Experimental results

composition, source, band gap [eV]
"Sb2S0.12Se2.88 (Pnma, optical transmission)", experimental, 1.11
AgCl (Fm-3m), experimental, 3.25
"TiO2 (I41/amd, powder, anatase, UV-vis diffuse reflectance)", experimental, 3.21
"GaSe (P-6m2, band-edge photoluminescence peak)", experimental, 1.94
"Sb2S3 (Pnma, orthorhombic layered stibnite, UV-visible absorption)", experimental, 1.73
"PdSe2 (Pbca, few layer, 15 layers, puckered pentagonal layered, optical absorption, 300 K)", experimental, 0.59
"ZnAs2 (P21/c, monoclinic, exciton optical spectroscopy)", experimental, 1.05
"NiCr2O4 (Fddd, optical conductivity onset from reflectivity, 10 K)", experimental, 2.5
"Bi0.89Yb0.1Er0.01OBr (P4/nmm, doped, tetragonal, UV-Vis absorption spectroscopy)", experimental, 2.72
"Cd0.99Be0.01Te (F-43m, piezoelectric photothermal spectroscopy)", experimental, 1.53
"Ag2O (Pn-3m, powder, UV-Vis diffuse reflectance)", experimental, 1.34
"AgInSe2 (I-42d, chalcopyrite, photoluminescence and electrolyte electroreflectance)", experimental, 1.24
"In(OH)3 (Im-3, powder, cubic, UV-vis diffuse reflectance)", experimental, 4.99
"CuBiTeO (P4/nmm, optical measurement)", experimental, 0.4
SbSeI (Pnma), experimental, 1.71
"TlS (I4/mcm, thermal gap from electrical transport)", experimental, 0.94
"ZnIn2S4 (P63mc, nanostructure, hexagonal layered, UV-vis diffuse reflectance)", experimental, 2.39
"Cu1.93Zn0.98Si1.03Se4 (Pc, diffuse reflectance)", experimental, 2.22
CdCu2SnSe4 (I-42m), experimental, 0.98
"BeO (P63mc, wurtzite)", experimental, 10.6
"Al0.8In0.2N (P63mc, film, spectroscopic ellipsometry, along c, 300 K)", experimental, 4.24
"InSb0.261P0.739 (F-43m, optical absorption (Reihlen 1990 data, 10 K)", experimental, 0.84
"Sc2S3 (Fddd, powder, diffuse reflection spectroscopy)", experimental, 2.53
"Al0.44In0.56P (F-43m, Cathodoluminescence with electron-microprobe composition, 300 K)", experimental, 2.33
"SnS2 (P-3m1, film, hexagonal CdI2 type, optical absorption, 300 K)", experimental, 2.24
"DyFeO3 (Pnma, nanostructure)", experimental, 2.1
"SrTi0.91Zr0.09O3 (Pm-3m, UV-visible absorption onset)", experimental, 3.17
"ZrO2 (P42/nmc, nanostructure, UV-vis absorption)", experimental, 5.5
"Cs2PdBr6 (Fm-3m, diffuse reflectance)", experimental, 1.58
"Ba2Mn2Sb2O (P63/mmc, transport gap: activated in-plane conductivity)", experimental, 0.59
"Sn0.99In0.02Ga0.02Te (Fm-3m, doped, cubic rock salt, FTIR diffuse reflectance, 300 K)", experimental, 0.23
"PbO (P4/nmm, tetragonal alpha-PbO (litharge), reflectivity)", experimental, 1.8